Some typical values of the band gap are 0.06 eV for iron monosilicide, 0 eV for CaFe4Sb12, 1.6 eV for KBiFe2O5, 0 eV for iron monostannide, 0.42 eV for FeGa2.724Al0.276, 0 eV for diiron phosphide (Fe2P), 0 eV for iron germanide, 2.06 eV for samarium orthoferrite, 0 eV for FeBe2 and 0.23 eV for AgFeSe2.